KSrPS₄ is characterized by a band gap of 3.92 eV.

K₂Ag₂SnS₄'s band gap is 2.66 eV.

The valence and conduction bands of K₂Cu₂Sn₂Se₆ are separated by 1.04 eV.

KSbP₂S₆ is a semiconductor whose band gap is around 2.9 eV.